Table 7. Gap of some solids
Material	E_g (eV)
Ni5Zr	0
Li0.02Mg0.99Zr0.99N2	2.0